- HfS2 (P-3m1): Activation energy of electrical conduction (300-380 K) in HfS2 with 0.96 at.% Cu (about 3% of the metal atoms), read as the approximate depth of the donor level below the conduction band; lower than the 0.463 eV of the undoped crystal: value (measured) 0.381 eV
- CdTe (F-43m): Acceptor level of P on the Te site in CdTe, height above the valence band maximum, about 0.05 eV, from the temperature slope of the electrical conductivity: value (measured) 0.05 eV
- GeS (Pnma, 293 K): Depth of the Bi donor level below the conduction band bottom (positive = inside the gap) in GeS doped with 0.1 at.% Bi, taken as the intrinsic photoconductivity maximum (1.65 eV) minus the Bi impurity maximum (1.34 eV) at 293 K: value (measured) 0.31 eV
- GaP (F-43m): Depth of the Cr3+/Cr4+ donor level (0/+) of dilute substitutional Cr on the Ga site in GaP, as the thermal activation energy for hole emission; positive means above the valence-band maximum: value (measured) 0.48 eV
- Lu2Si2O7 (C2/m): Thermal depth (energy to release the trapped charge, from thermoluminescence) of the deeper of two traps in Lu2Si2O7 co-doped with 0.1% Ca and 0.5% Ce; the shallower trap, at 1.20 eV, is assigned to Ce doping rather than to Ca: value (measured) 1.47 eV
- Sn (Fd-3m, film, (100) face): Sn 4d surface core-level shift of the component assigned to the down atoms of the dimers on the clean (not hydrogen-capped) alpha-Sn(100) 2x1 surface: binding energy minus that of the bulk component, positive meaning more strongly bound: value (measured) 0.22 eV
- Cs2Te (Pnma, film): Work function (vacuum level minus Fermi level, not the photoemission threshold) of the freshly grown surface of evaporated Cs2Te films with no defined crystal face; mean of six films, which ranged from 2.22 to 2.36 eV: value (measured) 2.3 eV
- C (Fd-3m): Photon energy of the A absorption band of dilute single substitutional nitrogen in diamond, assigned to the vertical (unrelaxed) transition from the donor ground state to an effective-mass-like state just below the conduction band minimum: value (measured) 3.3 eV